The bandgap is 4.7 eV for lithium tantalate, 4.0 eV for strontium bismuth tantalum oxide (SrBi2Ta2O9), 3.9 eV for Ag2Ta4O11, 4.75 eV for Sr5Ta4O15, 4.6 eV for barium yttrium tantalate (Ba2YTaO6), 4.7 eV for strontium yttrium tantalate, 4.18 eV for LiNb0.25Ta0.75O3, 3.87 eV for LiNb0.94Ta0.06O3, 4.0 eV for sodium tantalate and 3.55 eV for TaAgSe2O7.